Measured properties

By experiment, one obtains for LaMg (Pm-3m) a unit cell of a = 3.96 Å, 31.2 Å³ per atom. By experiment, one obtains for BH2C2NF4 (P21, 173 K) a unit cell of 11.7 Å³ per atom. By experiment, one obtains for SmGd2S4 (I-43d, 295 K) a unit cell of a = 8.49 Å. By experiment, one obtains for CuI (F-43m, film) a unit cell of a = 6.04 Å. By experiment, one obtains for WSi2 (I4/mmm, alpha, tetragonal MoSi2-type, 100 K) a unit cell of a = 3.21 Å, c = 7.83 Å. By experiment, one obtains for C5H3O2N3 (P21/c, 150 K) a unit cell of 10.4 Å³ per atom. By experiment, one obtains for Ho2Pd1.3Ge2.7 (P6/mmm, 295 K) a unit cell of a = 4.24 Å, c = 3.84 Å. Measurements on BPO4 (P3121) yield a unit cell of a = 4.46 Å, c = 9.9 Å, 9.5 Å³ per atom. By experiment, one obtains for V2Te2O9 (Fdd2) a unit cell of a = 6.79 Å, b = 28.01 Å, c = 7.22 Å, 13.2 Å³ per atom. Measurements on Ni2Si (Pnma, powder) yield a unit cell of a = 5.01 Å. Measurements on Co3Ni (Fm-3m) yield a unit cell of a = 3.53 Å. By experiment, one obtains for KMgH3 (Pm-3m, powder, 20 K) a unit cell of a = 4.01 Å. Measurements on K3Fe3P4H2O17 (Pnna, 293 K) yield a unit cell of a = 10.72 Å, b = 20.82 Å, c = 6.53 Å, 12.6 Å³ per atom. By experiment, one obtains for Ba2CePaO6 (Fm-3m, powder) a unit cell of a = 8.8 Å. Measurements on C6H15P2O10N3 (P21, 120 K) yield a unit cell of 9.1 Å³ per atom. Measurements on Yb3Sn2Pd2 (Pbcm, 293 K) yield a unit cell of a = 5.83 Å, b = 16.84 Å, c = 13.87 Å, 24.3 Å³ per atom. By experiment, one obtains for KCo2As2 (I4/mmm, ThCr2Si2-type tetragonal, 150 K) a unit cell of a = 3.81 Å, c = 13.58 Å. By experiment, one obtains for CsUF6 (R-3) a unit cell of a = 8.02 Å, c = 8.44 Å, 19.6 Å³ per atom. By experiment, one obtains for MnB2H8 (P-4n2, 295 K) a unit cell of a = 5.55 Å, c = 6.07 Å, 8.5 Å³ per atom. Measurements on KBaYSi2O7 (P21/c) yield a unit cell of 14.8 Å³ per atom. Measurements on BaSr(MoO4)2 (I41/a) yield a unit cell of a = 5.48 Å, c = 12.41 Å. Measurements on V3Ag2TeS6 (P-62m, 293 K) yield a unit cell of a = 5.53 Å, c = 8.02 Å, 17.7 Å³ per atom. By experiment, one obtains for Rb (Im-3m, 90 K) a unit cell of a = 5.62 Å, 88.6 Å³ per atom. By experiment, one obtains for Cs3AuO (P63/mmc) a unit cell of a = 7.83 Å. Measurements on CoZrF6 (R-3) yield a unit cell of c = 13.98 Å. Measurements on Nb3Pt0.05Rh0.95 (Pm-3n) yield a unit cell of a = 5.13 Å. Measurements on K3Ta3(BO6)2 (P-62m, 295 K) yield a unit cell of a = 8.78 Å, c = 3.9 Å. By experiment, one obtains for ZnCu2GeS4 (Pmn21, powder) a unit cell of a = 7.51 Å, b = 6.48 Å, c = 6.19 Å. By experiment, one obtains for Sr2InPt2 (C2/c) a unit cell of 24.9 Å³ per atom. By experiment, one obtains for C3H2O2N3Cl (P21/c, 100 K) a unit cell of 11.9 Å³ per atom. By experiment, one obtains for Sr2ScRuO6 (C2/m, powder, 295 K) a unit cell of c = 5.62 Å. By experiment, one obtains for EuCu2Sb2 (P4/nmm) a unit cell of a = 4.5 Å, c = 10.82 Å.